| Material | Band gap (eV) |
|---|---|
| UPb3 | 0 |
| RbPbPSe4 | 2.07 |